Table 9. Band-gap energy of some solids
Material	Eg (eV)
ZrTe3	0
Sr2Ni0.2Zn0.8TeO6	4.05
LaTe	0
Tl2Te3	0.7